formula	value (experimental) [mJ/(mol K2)]
MnB2 (P6/mmm): Electronic specific-heat coefficient γ, per mole of metal atoms, with half of the Mn in MnB2 replaced by Cr (Mn0.5Cr0.5B2). It rises from 4.45 in MnB2 in the same data set (CrB2: 13.6), so the alloy stays metallic, with more states at the Fermi level	14.9